It takes about 4.79 eV to lift an electron across the band gap of Al0.2Ga1.8O3.

BiSnSbO6's band gap is approximately 2.83 eV.

The band gap is 3.82 eV in Ga1.2In0.8O3, against 2.0 eV in dibismuth tetroxide (BiO2).

Bi2BrIO2 is a semiconductor whose band gap is approximately 1.86 eV.

CsPbCO3F is a wide-gap material whose band gap is 4.15 eV.

ScCuCa0.01O2 is a wide-gap material. Its band gap is approximately 3.91 eV.

The conduction band of lutetium aluminum garnet (Lu3Al5O12) lies 7.0 eV above its valence band.

Copper tungstate is a semiconductor. Its band gap is around 2.3 eV.

Hafnium dioxide's band gap is about 5.8 eV.